Table 7. Band gap of some solids
Material	E_g (eV)
CsZr0.5W1.5O6	3.5
RbCdCO3F	5.35
Na2HC3N3O3	5.06
Cu6Ge6O18	3.47
Sn0.97Ni0.03O2	3.76
Al0.2Ga1.8O3	4.79
sodium metavanadate	3.1
LiNb0.94Ta0.06O3	3.87
cobalt chromite	2.5
Lu3NbO7	3.8